| Crystal | Band gap (eV) |
|---|---|
| Y4Ti(SeO)4 | 0.32 |
| nickel niobate (NiNb2O6) | 2.2 |
| GaInO3 | 3.3 |
| PbBi2O6 | 1.92 |